The band gap of YbGa5Co is 0 eV, as it is metallic. ZnYb2S4 is known to have a band gap of 2.5 eV. Take the band gap of ytterbium monosulfide (YbS) to be 1.0 eV. For YbFe4Sb12, the band gap is zero. The band gap of YbCu2Si2 is 0 eV, as it is metallic. Consider CdYb2S4, which has a band gap of about 2.5 eV.